CePd2Ga is metallic, so its bandgap is 0 eV.

CeIrAl4Si2 is a metal (Eg = 0 eV).